When Re0.4Mo0.6C (Fm-3m, rocksalt) is measured, the unit cell is a = 4.13 Å. When KMoF6 (P-4c2, powder) is measured, the unit cell is a = 5.08 Å. Researchers measured C5H10O3N2 (P212121, 12 K) and found that its unit cell is a = 7.45 Å, b = 9.49 Å, c = 9.73 Å, 8.6 Å³ per atom. When CsFe2As2 (I4/mmm, ThCr2Si2-type tetragonal) is measured, the unit cell is c = 15.13 Å. Researchers measured HoZn3 (Pnma) and found that its unit cell is a = 6.7 Å, b = 4.37 Å, c = 10.1 Å, 18.5 Å³ per atom. When Ca3Ru2O7 (Cmc21, 295 K) is measured, the unit cell is b = 5.37 Å. When CoTeMoO6 (P21212) is measured, the unit cell is a = 5.07 Å, b = 5.25 Å, c = 8.86 Å, 13.1 Å³ per atom. When ScPdGa (Pnma) is measured, the unit cell is a = 6.28 Å, b = 4.36 Å, c = 7.55 Å.